Band-gap energy
- SbTa3: 0 eV
- AgNb0.35Ta0.65O3: 3.0 eV
- YTaO4: 5.1 eV
- SrTa2O6 (orthorhombic): 4.4 eV